Band-gap energy
- Ag6PS5Cl: 2.01 eV
- InAs0.76P0.24: 0.61 eV